The band gap is 3.5 eV in ZnSnO₃, against 1.19 eV in Cu2ZnSnS0.92Se3.08.

Consider ZnGa₂Se₄, which has a band gap of 2.2 eV.

Ba₂ZnS₃ is a wide-gap material. Its band gap is 3.18 eV.

ZrZn₂ is a metal ($E_g$ = 0 eV).

CaMg1.42Zn0.58N2's band gap is 2.8 eV.

$E_g$(Zn₃Ta₂O₈) = 4.5 eV.

What is the band gap of Mn0.55Zn0.45GeN2? It is 2.6 eV.

MgZn₂ has no band gap: it is a metal.

With a band gap of 2.12 eV, CsZnHoTe₃ is a semiconductor.